For KBiP₂S₆, the band gap is 2.3 eV. C₂₄H₆₆N₆O₃Bi₃I₁₇ is a semiconductor. Its band gap is about 1.59 eV.